RbAuCl4 is a semiconductor whose forbidden gap is approximately 2.37 eV. For CsPbBr0.6Cl2.4, Eg = 2.79 eV.